The conduction band of CsSbS6 lies 2.25 eV above its valence band. For CsPb2Cl3.57Br1.43, the gap is around 4.1 eV. E_g(CsPbBr1.2Cl1.8) = 2.65 eV. The accepted value for the gap of CsAu(IO3)4 is 2.6 eV.